| Compound | $E_g$ (eV) |
|---|---|
| BaZnBO3F | 5.56 |
| MnZnTe2 | 2.0 |
| ZnGeAs2 | 1.15 |
| Li0.95Zn0.05Ge1.95Ga0.05N3 | 3.81 |